Ca2V2O7 has a 2.67 eV band gap.

CaPd2P2 is metallic, so its band gap is 0 eV.

The band gap in Sr2CaTeO6 amounts to 3.75 eV.

The valence and conduction bands of CaAs3 are separated by 0.17 eV.

Ca3Ir4Sn13 is a metal, with no band gap.

Consider CaNbO2N, which has a band gap of 2.0 eV.